Reported measurements

## AlCr4CuS8 (F-43m, powder): Slope of the antiferromagnetic ordering (Neel) temperature of CuAlCr4S8 with hydrostatic pressure (not biaxial strain), from ambient pressure, where it is 20 K, up to 600 MPa. Positive means the ordering temperature rises under compression
Measured results
value: 0.53 K/kbar

## Ag (Fm-3m): change of the melting point per unit of pressure, dT/dP (negative: pressure lowers it), initial slope of a curve followed to about 40 kbar, without a pressure correction to the thermocouple
Measured results
value: 5.87 K/kbar

## InP (F-43m): change of the melting point per unit of pressure, dT/dP (negative: pressure lowers it), from a melting curve followed to some tens of kbar
Measured results
value: -2.9 K/kbar

## UIr (P21/c): Slope of the ferromagnetic Curie temperature (about 45 K) with uniaxial pressure along [010], dTc/dp, in the zero-stress limit (uncertainty 0.05 K/kbar). Positive pressure is compressive, so Tc falls under compression and rises under tension along [010]
Measured results
value: -0.48 K/kbar

## Cr2CdS4 (Fd-3m): Slope dTc/dP of the ferromagnetic Curie temperature of CdCr2S4 (84 K at ambient pressure) under hydrostatic pressure up to 10 kbar, not biaxial strain; negative means compression lowers Tc
Measured results
value: -0.58 K/kbar

## Er (P63/mmc): change of the melting point per unit of pressure, dT/dP (negative: pressure lowers it), approximate initial slope from exploratory measurements
Measured results
value: 15 K/kbar

## Cr3Te4 (C2/m): Change of the ferromagnetic Curie temperature per kbar of hydrostatic pressure up to 5 kbar, from resistivity, in Cr3Te4 quenched from 1000 C; negative means compression lowers it. Hydrostatic compression, not biaxial strain
Measured results
value: -6.3 K/kbar